Na₂Ta₄O₁₁ is a wide-gap material with a bandgap of around 4.3 eV.

NaYbS₂ is known to have a bandgap of 2.7 eV.

NaAl₁₁O₁₇ is an insulator whose bandgap is 6.0 eV.

Na₂Nb₄O₁₁'s bandgap is approximately 3.6 eV.